Another example is Ag8SnSe6, with a band gap of approximately 0.82 eV. The band gap of silver selenogallate (AgGaSe2) is 1.8 eV. Eg(AgFeSe2) = 0.23 eV. The band gap in Cu0.55Ag0.4InTe2 amounts to 0.89 eV.